| Material | Eg (eV) |
|---|---|
| CoSb₃ | 0.23 |
| YCo₂ | 0 |
| CoLa₃ | 0 |
| Co₂CrAl | 0 |
| MnFeCoGe | 0 |
| CoU₆ | 0 |
| Mg₂CoH₅ | 2.0 |
| CoC₂(SN)₂ | 3.2 |
| Sr₂Co(BO₃)₂ | 3.5 |
| Hf₃Co(CuS₄)₂ | 0.22 |